Take the gap of CdBr₂ to be 4.5 eV.

Zn0.11Cd0.89Se is a semiconductor with a gap of 1.82 eV.

Another example is Cu2CdGeS3.2Se0.8, with a gap of 1.88 eV.

The valence and conduction bands of SrCdGeSe₄ are separated by 1.9 eV.